| Crystal | Band gap (eV) |
|---|---|
| SrSn0.8Al0.2O3 | 4.0 |
| SrPd₂As₂ | 0 |
| Na₂SrSnS₄ | 3.12 |
| Sr₄Ta₂O₉ | 4.81 |
| Sr₃Ti₂O₅F₄ | 3.51 |
| Sr₃Ge₂O₄Se₃ | 2.96 |